| Compound | E_g (eV) |
|---|---|
| P₂Pd₃S₈ | 2.12 |
| ZnP₂ (P41212) | 2.21 |
| TaP | 0 |
| Ag₆PS₅Cl | 2.01 |
| Fe₂P | 0 |
| KBiP₂S₆ | 2.3 |